Cd4P2Cl3 possesses a band gap of approximately 2.21 eV.

Cobalt chloride's band gap is 3.35 eV.